The valence and conduction bands of BaS are separated by 3.8 eV.

Lu₂S₃ (E_g = 3.18 eV) is a wide-gap material.

InCuSnS₄ is known to have a band gap of 1.52 eV.

The accepted value for the band gap of Sn2SbS1.8Se0.2I3 is 1.6 eV.